Band-gap energy
- boron monosulfide (BS): 3.1 eV
- NaInS1.5Se0.5: 2.89 eV
- LaFS0.11Se0.89: 2.23 eV
- copper thiogallate (CuGaS₂): 2.43 eV